AsS (P21/c, 293 K) | measured | unit cell 25.0 Å³ per atom
ZrBrN (Pmmn) | measured | unit cell a = 3.58 Å, b = 4.12 Å, c = 8.7 Å, 21.4 Å³ per atom
GdAl2Ge2 (P-3m1, powder) | measured | unit cell a = 4.25 Å, c = 6.72 Å
BaNdFe2O5 (P4/mmm) | measured | unit cell a = 3.97 Å, c = 7.66 Å, 13.4 Å³ per atom
HgSb8H16C4S14N2 (P21/c, 293 K) | measured | unit cell 17.8 Å³ per atom
La2Co2Se2O3 (I4/mmm, 300 K) | measured | unit cell a = 4.06 Å, c = 18.38 Å, 16.8 Å³ per atom
Ho2O2Se (P-3m1, 100 K) | measured | unit cell a = 3.81 Å
YClO (P4/nmm, powder) | measured | unit cell a = 3.9 Å, c = 6.58 Å